The band gap is 2.2 eV for LaSeF (P4/nmm), 9.0 eV for nickel difluoride, 3.6 eV for zinc hydroxide fluoride, 5.1 eV for SnB₂O₃F₂, 2.58 eV for C₁₆H₂₂Br₆F₂N₂Sn, 9.0 eV for manganese(II) fluoride, 5.38 eV for Sr₂ScO₃F, 4.1 eV for tantalum dioxyfluoride (TaO₂F), 2.2 eV for CF0.5 and 2.48 eV for Cd₂NF.